Laboratory data

According to lab measurements, ScPdGe (P-62m, from 1 to 5 K, from the heat capacity, on a polycrystal) has a Sommerfeld coefficient of 6.4 mJ/(mol K²).

In the laboratory, Mn3Si (Fm-3m, roughly, at low temperatures, from the heat capacity, on a polycrystal) shows a Sommerfeld coefficient of 69 mJ/(mol K²).

According to lab measurements, CeIr3 (R-3m, from the heat capacity, on a polycrystal) has a Sommerfeld coefficient of 21.66 mJ/(mol K²).

According to lab measurements, CeRhSn2 (Cmcm, from the heat capacity, on a single crystal) has a Sommerfeld coefficient of 76.5 mJ/(mol K²).

According to lab measurements, LaAl2Ge2 (P-3m1, below about 8 K, from the heat capacity) has a Sommerfeld coefficient of 5 mJ/(mol K²).

According to lab measurements, Ti2GeC (P63/mmc, at low temperatures, from the heat capacity) has a Sommerfeld coefficient of 4.8 mJ/(mol K²).

In the laboratory, LaPt4Ge12 (Im-3, by relaxation calorimetry, on a polycrystal) shows a Sommerfeld coefficient of 80 mJ/(mol K²).

In the laboratory, UCu2Si2 (I4/mmm, from the specific heat, on a single crystal) shows a Sommerfeld coefficient of 20 mJ/(mol K²).

In the laboratory, CeB2Rh2C (I4/mmm, from the heat capacity) shows a Sommerfeld coefficient of 75 mJ/(mol K²).

According to lab measurements, Nb3Al (Pm-3n, by heat capacity) has a Sommerfeld coefficient of 36 mJ/(mol K²).

In the laboratory, Al8Fe4Np (I4/mmm, from the specific heat, on a polycrystal) shows a Sommerfeld coefficient of 183 mJ/(mol K²).

According to lab measurements, TaSnS2 (P63/mmc, at a low temperature, from the heat capacity, on a single crystal) has a Sommerfeld coefficient of 4.45 mJ/(mol K²).

In the laboratory, LaPd2Ge2 (I4/mmm, below 5 K, by relaxation calorimetry, on a polycrystal) shows a Sommerfeld coefficient of 8.26 mJ/(mol K²).

According to lab measurements, LaMgNi4 (F-43m, with a slight excess of Mg, by thermal relaxation calorimetry, on a single crystal) has a Sommerfeld coefficient of 19 mJ/(mol K²).

According to lab measurements, Cr2AlC (P63/mmc, on a polycrystal) has a Sommerfeld coefficient of 17.15 mJ/(mol K²).

According to lab measurements, Fe2Ge2Yb (I4/mmm, from the heat capacity) has a Sommerfeld coefficient of 200 mJ/(mol K²).

According to lab measurements, LuB2Ru3 (P6/mmm, from the normal state's specific heat, on a polycrystal) has a Sommerfeld coefficient of 15.2 mJ/(mol K²).

In the laboratory, HfRe2 (P63/mmc) shows a Sommerfeld coefficient of 11.04 mJ/(mol K²).

In the laboratory, LuGa3 (Pm-3m, below 8 K, from the heat capacity, on a single crystal) shows a Sommerfeld coefficient of 8.52 mJ/(mol K²).

According to lab measurements, SrIrO3 (C2/c, roughly, from the heat capacity, on a polycrystal) has a Sommerfeld coefficient of 7 mJ/(mol K²).

In the laboratory, BaRh2P2 (I4/mmm, from 0.5 to 1.0 K, by heat capacity, on single crystals) shows a Sommerfeld coefficient of 9.2 mJ/(mol K²).

According to lab measurements, BaRu2As2 (I4/mmm, below 8 K, from the heat capacity, on a polycrystal) has a Sommerfeld coefficient of 4.9 mJ/(mol K²).

According to lab measurements, YCu2Bi2Se2O4 (I4/mmm, give or take 0.8, in a sample slightly short of selenium, at a low temperature, from the heat capacity, on a polycrystal) has a Sommerfeld coefficient of 3.6 mJ/(mol K²).

In the laboratory, Ce2Ni3Si5 (Ibam, roughly, from 2 to 20 K, from the heat capacity) shows a Sommerfeld coefficient of 124 mJ/(mol K²).